Values from experiment

[experimental] Tb(MnSi)2 (I4/mmm, polycrystal): Approximate Y fraction x in Tb1-xYxMn2Si2 at which the Curie temperature of the Tb sublattice (first-order onset of Tb order, with a spontaneous magnetization) reaches zero. That temperature falls linearly as Y replaces Tb; at higher x only the Mn moments order, antiferromagnetically: value = 0.4 Y fraction x on the Tb site